HfB₂ is a metallic conductor, and has no bandgap.

What is the bandgap of Hf₃SeS₅? It is approximately 1.73 eV.

The conduction band of HfS0.8Se1.2 lies 1.54 eV above its valence band.

For HfNb, the bandgap is zero.

SrHfO₃ is known to have a bandgap of 6.1 eV.

HfNiSn has a bandgap of 0.49 eV.

HfB is a metal, with no bandgap.

Hf0.3Ti0.7Se2 is a narrow-gap material with a bandgap of 0.1 eV.

The accepted value for the bandgap of BaHfN₂ is 2.17 eV.

HfS1.2Se0.8 is known to have a bandgap of 1.66 eV.